For Na₂GeSe₃, $E_g$ = 2.6 eV. NaYbSe₂'s bandgap is approximately 1.9 eV. With a bandgap of around 0.1 eV, NaOsO₃ is a narrow-gap material. $E_g$(NaGe₃P₃) = 2.06 eV. Consider NaF, which has a bandgap of about 11.5 eV. How wide is the bandgap in NaSbO₃? It's 3.6 eV.